How wide is the bandgap in K₇TaAs₄? It's 1.8 eV. KTa0.5Nb0.5O3 (E_g = 3.6 eV) is a wide-gap material. Consider BaTa₂O₆, which has a bandgap of 4.1 eV. The conduction band of Y₂Ta₂O₅N₂ lies approximately 2.2 eV above its valence band. The bandgap in Ag₂Ta₄O₁₁ amounts to approximately 3.9 eV. What is the bandgap of Ta₅Ge₃? It has none, as it is a metal.